The conduction band of GePb4Se5 lies 0.35 eV above its valence band. BaPb3 is metallic, so its band gap is 0 eV. How wide is the band gap in Pb0.97Ge0.03Se? It's around 0.25 eV. The accepted value for the band gap of CsPbBr1.5Cl1.5 is about 2.72 eV. Take the band gap of Pb0.91Ge0.09Se to be about 0.28 eV. AgPbSbS3 ($E_g$ = 1.5 eV) is a semiconductor.